What is the band gap of CuGaSe2? It is approximately 1.68 eV.

Cu3HoS3's band gap is approximately 1.65 eV.

It takes around 2.43 eV to lift an electron across the band gap of Sr2GaO3CuS.

Ba2SrSc2Cu2S2O5 is a wide-gap material. Its band gap is 3.12 eV.

Cu(NCS)2 possesses a band gap of 1.3 eV.

How wide is the band gap in CuFeS2? It's 0.53 eV.